The accepted value for the band gap of SmInO₃ is approximately 4.12 eV.

Bi₁₂SiO₂₀ possesses a band gap of 3.25 eV.